compound, source, unit cell
Mn2P (P-62m), experimental, "a = 6.074 Å, c = 3.454 Å, 12.26 Å³ per atom"
"K2ZnS2 (Ibam, powder, 300 K)", experimental, c = 6.17 Å
USnAu2 (Fm-3m), experimental, "a = 6.963 Å, 21.10 Å³ per atom"
"UB2C (Pmma, powder)", experimental, "a = 6.034 Å, b = 3.518 Å, c = 4.107 Å"